CeGa2 has no forbidden gap: it is a metal.

CeSb2 has a forbidden gap of 0 eV. It is a metal.

CeCoGe3 has no forbidden gap: it is a metal.

CeRhSn is a metal, with no forbidden gap.

CeNiGe2 is a metal (E_g = 0 eV).

For CePt2Sn2, the forbidden gap is zero.

CsCdCeSe3 is known to have a forbidden gap of approximately 2.4 eV.

CeIr3B2 has no forbidden gap: it is a metal.

CePtSi2 is a metallic conductor, and has no forbidden gap.

For Ce2S3, E_g = 2.0 eV.